Reported measurements

By experiment, one obtains for LiCoF4 (P21/c) a unit cell of 10.6 Å³ per atom.
Measurements on C17H23NO4 (P1, 293 K) yield a unit cell of 8.6 Å³ per atom.
By experiment, one obtains for ThN (Fm-3m) a unit cell of a = 5.14 Å, 17.0 Å³ per atom.
Measurements on TaN (P-6m2, powder) yield a unit cell of a = 2.93 Å, c = 2.88 Å.